The accepted value for the band gap of NaAsS₂ is approximately 2.23 eV.

Na₃PS₄ is a wide-gap material. Its band gap is 4.05 eV.

NaIn₅S₈ exhibits a band gap of 2.4 eV.

What is the band gap of SnTaS₂? It has none, as it is a metal.

The band gap of Rb₂Au₂Cd₂S₄ is 2.81 eV.

How wide is the band gap in Li₄GeS₄? It's 4.13 eV.